UAu₂Si₂ is metallic, so its forbidden gap is 0 eV.

The forbidden gap of LaIn₄Au₂ is 0 eV, as it is metallic.

EuAu₅ is a metal, with no forbidden gap.

Ti₃Au has a forbidden gap of 0 eV. It is a metal.

CeAuSb₂ is a metal (Eg = 0 eV).

The accepted value for the forbidden gap of AuSe is around 0.6 eV.

The accepted value for the forbidden gap of NaAu(IO₃)₄ is 2.6 eV.

The forbidden gap of LaAl₃Au is 0 eV, as it is metallic.

AuIn₅Te₈ is a semiconductor with a forbidden gap of 0.77 eV.

LaAuSb₂ is a metallic conductor, and has no forbidden gap.